Measured properties

InSb (F-43m, film): Slope of the InAs-like LO phonon frequency with Sb fraction y in fully relaxed InAs(1-y)Sb(y), from 238.5 cm-1 at InAs; negative means the mode softens with more Sb and stiffens as As replaces Sb | measured | value -32 cm-1 per unit Sb fraction